GaSe0.32Te0.68 possesses a band gap of around 1.77 eV. The conduction band of GaSe0.7Te0.3 lies about 1.79 eV above its valence band. Another example is Sr2ZnTeO6, with a band gap of about 4.14 eV. The accepted value for the band gap of PbSe0.5Te0.5 is 0.3 eV. TeI (α) is known to have a band gap of around 1.32 eV. Hg2TeBr3 is a semiconductor with a band gap of 2.03 eV. How wide is the band gap in Bi2Te2Se? It's 0.3 eV. Ag2SnTe3 is characterized by a band gap of 0.08 eV. The valence and conduction bands of Bi0.6Sb1.4Te3 are separated by 0.18 eV. How wide is the band gap in Cd0.9432Zn0.0568Te? It's about 1.55 eV.